With a forbidden gap of 2.5 eV, cesium auride (CsAu) is a semiconductor. It takes approximately 1.31 eV to lift an electron across the forbidden gap of Cs2Au2I6. Take the forbidden gap of CsInSn2Se6 to be around 1.78 eV. Cesium iodide (CsI)'s forbidden gap is 6.2 eV. The forbidden gap of CsPbBr2.1Cl0.9 (2.47 eV) is narrower than that of Cs2Ga2S5 (2.91 eV).